The energy gap in Li3SrMnN3 amounts to 1.11 eV.

Sr3.00N0.92O0.060Sb1.00's energy gap is 1.15 eV.

For Li2SrTa2O7, E_g = 3.9 eV.

Sr2SnSe3F2 is characterized by an energy gap of approximately 2.24 eV.

The energy gap in Na2SrSnS4 amounts to 3.12 eV.

The valence and conduction bands of MgSrSnSe4 are separated by around 1.8 eV.